Ag2BaGeSe4 is characterized by a band gap of 1.57 eV. BaNb2O6 possesses a band gap of around 3.77 eV. Ba3Sc0.5In1.5O5Cu2S2 is known to have a band gap of 2.09 eV. For Ba2In2O5, E_g = 2.94 eV. The band gap in Ba3Ge2O4Te3 amounts to around 2.08 eV. Take the band gap of BaFe2(PO4)2 to be approximately 1.5 eV.